| Material | Eg (eV) |
|---|---|
| SrBiClO₂ | 3.5 |
| Gd₂Ti₂S₂O₅ | 1.88 |
| LaTa₃O₉ | 3.87 |
| AgNb0.35Ta0.65O3 | 3.0 |